Values from experiment

Ni0.86Co0.11Bi0.99As1.02O5 (P-1) was studied experimentally, and its unit cell equals b = 6.713 Å. MnGaFe2 (Pm-3m, 295 K) was studied experimentally, and its unit cell equals a = 3.722 Å. As measured, TiB (F-43m) is found to have a unit cell of a = 4.202 Å, 9.27 Å³ per atom. Zr0.15Ta0.85C (Fm-3m) was studied experimentally, and its unit cell equals a = 4.488 Å. InCuO2 (R-3m) was studied experimentally, and its unit cell equals a = 3.292 Å, c = 17.388 Å, 13.60 Å³ per atom. As measured, RhSi (P213) is found to have a unit cell of a = 4.675 Å. As measured, ScFe6Ge4 (R-3m, powder, 295 K) is found to have a unit cell of a = 5.071 Å. AgC2O5N2H5 (P21, 150 K) was studied experimentally, and its unit cell equals 9.49 Å³ per atom. SnH9C4Cl3 (P21/m, 203 K) was studied experimentally, and its unit cell equals 13.46 Å³ per atom. LiCoPO4 (Pnma, 298 K) was studied experimentally, and its unit cell equals a = 10.193 Å, b = 5.92 Å, c = 4.696 Å, 10.12 Å³ per atom. RbFeF4 (Pbcm) was studied experimentally, and its unit cell equals a = 6.245 Å, b = 7.615 Å, c = 7.62 Å, 15.10 Å³ per atom. NbCoSn (F-43m) was studied experimentally, and its unit cell equals a = 5.956 Å.